BaCu₃GaS₄ possesses a band gap of approximately 2.2 eV.

LaNi₃Cu₂ has no band gap: it is a metal.

Cu₂CdSiS₄ is characterized by a band gap of about 2.45 eV.

Cu₂ZnGeS₄ (orthorhombic) is characterized by a band gap of 2.1 eV.

Cu0.7Zn0.3 is metallic, so its band gap is 0 eV.

Eg(CuGa0.75In0.25Se2) = 1.46 eV.

The band gap of Cu₂GeS₃ is around 1.59 eV.

SrNdCuS₃ has a band gap of approximately 1.94 eV.

The band gap of Cu₂Tl₂SnS₄ is 1.4 eV.

Eg(Cu₂MnSnSe₄) = 0.88 eV.